Table 2. Energy gap of some solids
Material	$E_g$ (eV)
Cs2InP2S7	3.24
ZnSnP2 (chalcopyrite)	1.66
BaSn(PO4)2	3.65
boron thiophosphate (BPS4)	3.3